Table 1. Bandgap of some solids
Material	$E_g$ (eV)
Zr₃Bi	0
Tc₂Zr	0
Zr₄Rh₂O	0
ZrNb₆	0
Zr₂Al	0
Hg₃Zr	0